Reported measurements

H5C6NCl2O (P21/c, 173 K) was studied experimentally, and its unit cell equals 12.05 Å³ per atom.
Y6Co2.02Al0.98 (Immm) was studied experimentally, and its unit cell equals a = 9.441 Å, b = 9.524 Å, c = 9.99 Å.